Manganese pyrovanadate possesses a bandgap of approximately 1.75 eV. Manganese monoselenide exhibits a bandgap of about 2.5 eV. For Ba2Mn2Sb2O, the bandgap is 0.59 eV. It takes about 3.8 eV to lift an electron across the bandgap of Mn0.47Zn0.53SiN2.